The band gap of IrSn2 is 0 eV, as it is metallic.

Li2IrO3's band gap is approximately 0.34 eV.

Ir2Ga9 is a metallic conductor, and has no band gap.

The accepted value for the band gap of CaIrO3 is 0.34 eV.

Ir3Lu is a metal ($E_g$ = 0 eV).

What is the band gap of Nb3Ir? It has none, as it is a metal.